Another example is Sr1.3Pb0.7GeSe4, with a bandgap of 1.65 eV.

Ag₈GeS₆ is known to have a bandgap of approximately 1.39 eV.

E_g(germanium(IV) sulfide (GeS₂)) = 3.4 eV.

Germanium(IV) selenide (GeSe₂) has a bandgap of 2.5 eV.

Cu₆Ge₆O₁₈ has a 3.47 eV bandgap.

Cu0.645Ga0.615Ge0.38S2 exhibits a bandgap of about 2.28 eV.

What is the bandgap of Mn₅Ge₃? It has none, as it is a metal.

Lead germanate possesses a bandgap of around 3.2 eV.

It takes 3.15 eV to lift an electron across the bandgap of cadmium orthogermanate (Cd₂GeO₄).

Na₂In₂GeS₆ is known to have a bandgap of 3.17 eV.